| Compound | E_g (eV) |
|---|---|
| LuRhO3 | 2.2 |
| Lu2Si2O7 | 7.15 |
| Lu2SO2 | 4.48 |
| LuH2 | 0 |